For zinc orthotitanate, the energy gap is 3.44 eV. Calcium ruthenium trioxide (CaRuO₃) is metallic, so its energy gap is 0 eV.